- Re2H6PbCN2O10 (P21/c): unit cell (experimental) 12.3 Å³ per atom
- H14PbC4Br4N2 (P-1, 173 K): unit cell (experimental) 13.1 Å³ per atom